LiLa₃GeS₇
Band gap: 3.02 eV

Li₃InP₂
Band gap: 1.99 eV

LiInTe₂
Band gap: 1.5 eV

Li₂Mg₂Ge₂S₆
Band gap: 3.18 eV

LiAlB₁₄
Band gap: 1.82 eV

Li₂RuO₃
Band gap: 0.11 eV